- Cu2Fe2Ge4O13 (P21/m, at 4.2 K, by zero-field NMR, on a single crystal, for Cu): hyperfine field (measured) 3.39 T